Li₂In₂GeSe₆
Band gap: 2.3 eV

EuSe
Band gap: 1.8 eV

AgGaGe₂Se₆
Band gap: 2.15 eV

Ba₄Ga₄SnSe₁₂
Band gap: 2.16 eV

Sr₄V₂(Se₂O₇)₃
Band gap: 2.66 eV

Cu₂CdSnSe₄
Band gap: 0.94 eV